CsSnCl3 has a 2.8 eV energy gap.

For KZn2BO3Cl2, the energy gap is approximately 6.39 eV.